Task: give the experimental result for B2Au (P6/mmm).
Answer: unit cell a = 3.14 Å, c = 3.52 Å, 10.02 Å³ per atom

Q: What unit cell has been measured for C5H14ClNOS (P-1, 296 K)?
A: 9.51 Å³ per atom.

Task: give the experimental result for Nb12O29 (C2/m).
Answer: unit cell b = 3.83 Å

Task: give the experimental result for Ce2Rh3Ga (R-3m, polycrystal).
Answer: unit cell a = 5.625 Å

Task: give the experimental result for Rb2HgO2 (I4/mmm).
Answer: unit cell a = 4.139 Å, c = 14.239 Å, 24.39 Å³ per atom

Q: What unit cell has been measured for BaY2ZnO5 (Pnma, powder, orthorhombic green phase (BaY2CuO5 type), (Pbnm setting)?
A: a = 7.07 Å, b = 12.337 Å, c = 5.709 Å.

Task: give the experimental result for Hg6Cl3O2 (Ia-3d).
Answer: unit cell a = 16.036 Å, 23.43 Å³ per atom

Task: give the experimental result for CuH3C3S3N3Cl (Pa-3, 302 K).
Answer: unit cell a = 11.747 Å, 14.47 Å³ per atom

Q: What unit cell has been measured for BaEu2ZnO5 (Pnma)?
A: a = 12.536 Å, b = 5.791 Å, c = 7.179 Å, 14.48 Å³ per atom.

Q: What unit cell has been measured for YScO3 (Ia-3)?
A: a = 10.228 Å.

Q: What unit cell has been measured for Fe3Sn0.95Si0.05 (P63/mmc)?
A: a = 5.462 Å, c = 4.352 Å.

Q: What unit cell has been measured for Rb2GaAs2 (P21/c)?
A: 34.19 Å³ per atom.

Q: What unit cell has been measured for Pr2(Zn2Ge)3 (P-62m, powder)?
A: a = 7.654 Å, c = 4.098 Å.

Task: give the experimental result for ZnP2H20C4N4O6 (P21/c, 293 K).
Answer: unit cell 8.36 Å³ per atom

Task: give the experimental result for CoSnF6 (R-3).
Answer: unit cell a = 5.211 Å, c = 13.933 Å

Task: give the experimental result for C6F4I2 (P21/c, 180 K).
Answer: unit cell a = 6.219 Å, b = 11.617 Å, c = 5.788 Å

Task: give the experimental result for Li2VSiO5 (P4/nmm, 293 K).
Answer: unit cell a = 6.355 Å, c = 4.449 Å, 9.98 Å³ per atom

Q: What unit cell has been measured for KBaPS4 (Pnma)?
A: a = 11.587 Å, b = 6.7 Å, c = 10.118 Å, 28.05 Å³ per atom.

Task: give the experimental result for CsNpAgS3 (Cmcm, 100 K).
Answer: unit cell b = 15.144 Å

Q: What unit cell has been measured for CdHg2SeO6 (P-1)?
A: 15.30 Å³ per atom.

Q: What unit cell has been measured for CeCu2Si1.144Ge0.856 (I4/mmm, 1.6 K)?
A: a = 4.091 Å, c = 9.908 Å.

Task: give the experimental result for NH8CuC3O6 (P-1, 293 K).
Answer: unit cell 9.22 Å³ per atom

Q: What unit cell has been measured for Nb3Se10Cl3 (P21/m, 150 K)?
A: 25.16 Å³ per atom.

Q: What unit cell has been measured for La2MgRhO6 (P21/c, powder)?
A: b = 5.615 Å.

Q: What unit cell has been measured for Co2Sn (P63/mmc)?
A: a = 4.109 Å, c = 5.18 Å, 12.62 Å³ per atom.

Q: What unit cell has been measured for CsCdF3 (Pm-3m)?
A: a = 4.47 Å.

Task: give the experimental result for SnS0.4Se1.6 (P-3m1, CdI2-type layered).
Answer: unit cell a = 3.8 Å

Task: give the experimental result for H2C2O (P-1, 118 K).
Answer: unit cell 10.39 Å³ per atom

Q: What unit cell has been measured for EuH12N3O15 (P-1, 173 K)?
A: 10.03 Å³ per atom.

Task: give the experimental result for H4C6S3N2 (Cc, 100 K).
Answer: unit cell 12.97 Å³ per atom

Q: What unit cell has been measured for NaYO2 (R-3m, powder)?
A: a = 3.405 Å, c = 16.601 Å.

Q: What unit cell has been measured for Ba2MnP2O8 (P21/c)?
A: 14.89 Å³ per atom.